Reported measurements

In the laboratory, EuPt2 (Fd-3m, by magnetisation measurements, on a single crystal) shows a net moment of 7 μB per formula unit.
According to lab measurements, LiNi0.5Mn1.5O4 (P4332, roughly, at 2 K, by magnetometry, on a nanocrystalline sample) has a net moment of 6.4 μB per formula unit.
In the laboratory, GdPtMg (P-62m) shows a net moment of 7.22 μB per formula unit.
According to lab measurements, Mn5Ge3 (P63/mcm, on a bulk sample) has a net moment of 13 μB per formula unit.
According to lab measurements, Ho(HO)3 (P63/m, along c, by magnetisation measurements, on a single crystal) has a net moment of 7.6 μB per formula unit.
According to lab measurements, UGe2 (Cmmm, roughly, by magnetisation measurements) has a net moment of 1.4 μB per formula unit.
According to lab measurements, EuAu5 (P6/mmm, at 2 K, by magnetisation measurements, on a single crystal) has a net moment of 7 μB per formula unit.
In the laboratory, CuP2U (I4/mmm, by magnetic measurements, on a single crystal) shows a net moment of 0.98 μB per formula unit.
In the laboratory, HfFe2 (Fd-3m, at 4.2 K) shows a net moment of 3.36 μB per formula unit.
According to lab measurements, URhGa (P-62m, roughly, along c, at 2 K, by SQUID magnetometry, on a single crystal) has a net moment of 1.1 μB per formula unit.
According to lab measurements, UAlRh (P-62m, at 2 K, by magnetometry, on a single crystal) has a net moment of 1.05 μB per formula unit.
In the laboratory, GdNi (Cmcm) shows a net moment of 7.2 μB per formula unit.